Experimental results

When Cu0.61Al2.26O4 (Fd-3m) is measured, the unit cell is a = 8.05 Å. When Er3Ni2In4 (P-6, powder) is measured, the unit cell is a = 7.68 Å, c = 3.7 Å.